The bandgap in Ba₂In₂Si₃O₁₀S amounts to 4.64 eV.

Mg₂SiO₄ has a 8.7 eV bandgap.

Take the bandgap of CrSiTe₃ to be 0.4 eV.

Ta₃Si has no bandgap: it is a metal.

Mn₃Si is metallic, so its bandgap is 0 eV.

For YSi₃Ni, the bandgap is zero.